Zn2BHO4 exhibits a bandgap of approximately 5.33 eV. LaZn3P3 is known to have a bandgap of about 0.4 eV. For AuZn3, the bandgap is zero. What is the bandgap of CsZn0.25W1.75O6? It is about 3.5 eV. With a bandgap of approximately 1.98 eV, Cu2ZnSn0.3Ge0.7S4 is a semiconductor. How wide is the bandgap in Cu1.97Zn0.98Ge0.09Si0.93Se4? It's around 2.04 eV.